Task: give the experimental result for Ca0.94Ag0.03La0.03TiO3 (Pnma, doped, orthorhombic perovskite, UV-vis diffuse reflectance, 300 K).
Answer: band gap 3.0 eV

Task: give the experimental result for NiO (Fm-3m, film, spectral photoconductivity).
Answer: band gap 3.65 eV